Reported measurements

FeS2O9 (P-1) | experimental | unit cell 13.0 Å³ per atom
LiIr3 (Imm2) | experimental | unit cell a = 2.67 Å, b = 8.69 Å, c = 4.67 Å, 13.6 Å³ per atom
La2CoMnO6 (P21/c, ceramic, monoclinic ordered double perovskite, P21/n setting, 300 K) | experimental | unit cell b = 5.48 Å, c = 7.78 Å
HfCr0.25Al1.75 (P63/mmc) | experimental | unit cell a = 5.25 Å, c = 8.56 Å
Th6Cd7 (Pbam) | experimental | unit cell a = 9.93 Å, b = 11.7 Å, c = 6.04 Å, 27.0 Å³ per atom
K2Zn3P4H4O12 (P21/c) | experimental | unit cell 14.5 Å³ per atom
Ta2Mo2O11 (R-3m, powder, 296 K) | experimental | unit cell a = 5.63 Å, c = 25.15 Å
Ti0.848Cr0.152C0.936 (Fm-3m) | experimental | unit cell a = 4.3 Å
N3H22BiC6O2Cl6 (P-1, 100 K) | experimental | unit cell 10.8 Å³ per atom
Cs2Sn3HgSe8 (P212121, 293 K) | experimental | unit cell a = 7.92 Å, b = 12.67 Å, c = 18.54 Å, 33.2 Å³ per atom
Nd0.8Gd0.2AlO3 (Pnma, 295 K) | experimental | unit cell c = 5.31 Å
BaGeF6 (R-3m) | experimental | unit cell a = 7.29 Å, c = 7.1 Å, 13.6 Å³ per atom
Mo3Se4 (R-3) | experimental | unit cell a = 9.54 Å, c = 11.21 Å, 21.1 Å³ per atom
Rb2ThMo3O12 (C2/c, 293 K) | experimental | unit cell 16.4 Å³ per atom
Ne (Fm-3m, 0 K) | experimental | unit cell a = 4.46 Å
RbTeF5 (Pnma) | experimental | unit cell a = 14 Å, b = 6.29 Å, c = 11.47 Å, 18.0 Å³ per atom
Mn5P4H10O20 (C2/c, 298 K) | experimental | unit cell 9.7 Å³ per atom
Zr0.33Hf0.67SiO4 (I41/amd) | experimental | unit cell c = 5.96 Å
AgH9C6IN2 (P21/c, 100 K) | experimental | unit cell 11.1 Å³ per atom
Cs2NiAg2H4C6S6N6O2 (P21/c, 293 K) | experimental | unit cell 18.8 Å³ per atom
Na3ScBr6 (P-31c) | experimental | unit cell a = 7.25 Å, c = 13.08 Å, 29.8 Å³ per atom
C9H8 (P21/c, 90 K) | experimental | unit cell 9.5 Å³ per atom
NbSe3 (P21/m) | experimental | unit cell 21.3 Å³ per atom
BaFe2As2 (I4/mmm) | experimental | unit cell c = 13.01 Å